The conduction band of Ni(CN)₂ lies 2.0 eV above its valence band.

CeIn₂Ni₉ is a metal, with no band gap.

With a band gap of approximately 1.68 eV, dimagnesium nickel tetrahydride (Mg₂NiH₄) is a semiconductor.

For trinickel silicide (Ni₃Si), the band gap is zero.